Measured properties

| formula | value [atomic fraction of V], lab-measured |
|---|---|
| Cr (Im-3m): Critical V fraction x in Cr1-xVx at which the Néel temperature of the spin-density-wave antiferromagnet, falling about linearly from 311 K in pure Cr, reaches zero | 0.04 |